Band gap
- PuRh₃: 0 eV
- PuS: 0.24 eV
- Rb₂Gd₄Cu₄S₉: 1.94 eV
- RbSnAsS₅: 2.07 eV
- RbI: 6.1 eV
- RbPbPSe₄: 2.07 eV
- RbHg: 0 eV
- Rb₃Ta₂AsS₁₁: 2.21 eV
- Rb₂Au₂Cd₂S₄: 2.81 eV
- RbTiPO₅: 3.35 eV